BaCoSO is a semiconductor whose band gap is 1.3 eV. Co is a metal, with no band gap.